[experimental] PbClF (P4/nmm, reflection spectroscopy): band gap = 5.2 eV
[experimental] Ni0.995Al0.005O (R-3m, film, optical transmission): band gap = 3.68 eV
[experimental] Sr2TiO4 (I4/mmm, film, 50 nm, optical transmission): band gap = 3.51 eV
[experimental] Ga(IO3)3 (P63, powder, optical measurement): band gap = 3.94 eV
[experimental] CdTeSb0.01 (F-43m, film, optical absorption): band gap = 1.56 eV
[experimental] Bi4ClI3O4 (P4/nmm, optical absorption edge): band gap = 1.81 eV
[experimental] SbSI (Pnma, powder, room-temperature diffuse reflectance): band gap = 1.9 eV
[experimental] Li2RuO3 (P21/m, monoclinic dimerized honeycomb (valence bond crystal), infrared reflectance with Tauc-Lorentz fit, 300 K): band gap = 0.11 eV
[experimental] PbTa2V2O11 (Cm, powder, UV-vis diffuse reflectance): band gap = 2.24 eV
[experimental] Sn4Se3S (Pnma, 300 K): band gap = 0.94 eV
[experimental] SiC (P63mc, 6H, UV-Vis-NIR transmission): band gap = 3.0 eV
[experimental] Sn0.985In0.015Se2 (P-3m1, 18-layer polytype, diffuse reflectance): band gap = 1.0 eV
[experimental] Sb4O5Cl2 (P21/c, powder, monoclinic, UV-vis diffuse reflectance): band gap = 3.37 eV
[experimental] CdSe0.29Te0.71 (F-43m, photoluminescence exciton peak): band gap = 1.39 eV
[experimental] Sm2O3 (Ia-3, powder, cubic bixbyite, diffuse reflectance): band gap = 4.81 eV
[experimental] FeGa2.724Al0.276 (P42/mnm, Arrhenius fit of intrinsic resistance): band gap = 0.42 eV
[experimental] SnSe0.7Te0.3 (Pnma, 95% dense, UV-Vis-NIR reflectance): band gap = 0.64 eV
[experimental] MoTe2 (P63/mmc, 2H hexagonal): band gap = 0.83 eV
[experimental] VO2 (P-1, infrared micro-reflectance and micro-ellipsometry): band gap = 0.6 eV
[experimental] Te (P3121, trigonal, quoted from earlier literature): band gap = 0.32 eV
[experimental] SrNb2Bi2O9 (Cmc21, powder, UV-visible absorption edge): band gap = 3.43 eV
[experimental] CuGaSe2 (I-42d, film, chalcopyrite, UV/visible spectroscopy): band gap = 1.62 eV
[experimental] Al0.2Ga1.8O3 (C2/m, polarised optical transmission at room temperature, along b): band gap = 4.99 eV
[experimental] WSe2 (P21/m, monolayer, 1T' single layer, ARPES, 10 K): band gap = 0.13 eV
[experimental] GaSeB0.005 (P63/mmc, optical absorption, 295 K): band gap = 1.98 eV
[experimental] CuInS0.3Se1.7 (I-42d, nanostructure, absorption edge of a dispersion in toluene): band gap = 1.05 eV
[experimental] In0.995Se0.995B0.01 (P63/mmc, optical absorption edge, 300 K): band gap = 1.22 eV
[experimental] Ni0.92Li0.08O (Fm-3m, doped, cubic (rock salt), UV-Vis-NIR transmittance, 300 K): band gap = 3.97 eV
[experimental] MoSe2 (P63/mmc, optical absorption): band gap = 1.2 eV
[experimental] Cs2AgBiBr6 (Fm-3m, film, cubic double perovskite, UV-vis absorption): band gap = 2.18 eV
[experimental] Er2Ti2S2O5 (I4/mmm): band gap = 1.94 eV
[experimental] Cu2BaSnS4 (P31, film, trigonal, spectroscopic ellipsometry, 296 K): band gap = 2.07 eV